Band gap
- BaZn2As2: 0.23 eV
- Ba3In2Cu2S2O5: 1.77 eV
- Ba2Pt9B6: 0 eV
- KBa2SnS4Cl: 2.3 eV
- barium yttrium tantalate (Ba2YTaO6): 4.6 eV
- Be0.6Zn0.4O: 5.01 eV
- FeBe2: 0 eV
- beryllium silicate (Be2SiO4): 8.5 eV
- beryllium (Be): 0 eV
- Be5Os: 0 eV